The bandgap is 0 eV for Rh2Sr, 2.16 eV for Sr2ZnCu2(SeO)2, 3.36 eV for Sr2TiO3F2 and 3.15 eV for Sr0.93La0.07TiO3.